Be22Tc is a metal (E_g = 0 eV). For Be, the band gap is zero. Nb3Be is a metallic conductor, and has no band gap. For FeBe2, the band gap is zero.